Mn(BiTe₂)₂ and Ag₂MnSnS₄ have forbidden gaps of 0.17 and 2.0 eV, respectively.

What is the forbidden gap of Mn₂Al₃? It has none, as it is a metal.

The forbidden gap in Li₃SrMnN₃ amounts to 1.11 eV.